BaBi2Nb2O9 has a wider band gap (3.3 eV) than Bi2GaNbO7 (2.75 eV).

The accepted value for the band gap of Pr4Se3O4 is around 1.87 eV.

What is the band gap of Lu3NbO7? It is 3.8 eV.

Sr2ZnGe2OS6 has a band gap of approximately 3.3 eV.

For CuWO4, the band gap is 2.3 eV.